The bandgap in CuAlGaO4 amounts to 1.87 eV. KCuCe2S6 is known to have a bandgap of 1.8 eV. CeCuAl3 is a metal, with no bandgap. Cu3SbSe4 has a bandgap of 0.31 eV. Cu3NbS3.2Se0.8 is a semiconductor with a bandgap of 2.43 eV. LiCu3TiS4 has a 2.23 eV bandgap.